Mn₄Si₇ exhibits a forbidden gap of 0.6 eV.

Consider trisilicon tetranitride (Si₃N₄), which has a forbidden gap of 5.05 eV.

It takes 0.24 eV to lift an electron across the forbidden gap of TiSiRu₂.

Chromium monosilicide (CrSi) has no forbidden gap: it is a metal.

What is the forbidden gap of Tm₂Fe₃Si₅? It has none, as it is a metal.

CePt₃Si has a forbidden gap of 0 eV. It is a metal.

CsYSiS₄ is characterized by a forbidden gap of 3.8 eV.

CeIr₂Si₂ has a forbidden gap of 0 eV. It is a metal.

Ba₃SiO is characterized by a forbidden gap of around 0.62 eV.

Triiron silicide (Fe₃Si) is metallic, so its forbidden gap is 0 eV.